| Crystal | Bandgap (eV) |
|---|---|
| Dy4GaSbS9 | 2.58 |
| Cs4MnSb2Cl12 | 2.98 |